ZnSnSb2 has a 0.4 eV forbidden gap.

The forbidden gap in ZnCd2Se3 amounts to 1.99 eV.

Take the forbidden gap of ZnCaOS to be 3.7 eV.

LaZn3P3 has a forbidden gap of approximately 0.4 eV.

Consider ZnLu2S4, which has a forbidden gap of about 3.7 eV.

What is the forbidden gap of MnZnTe2? It is around 2.0 eV.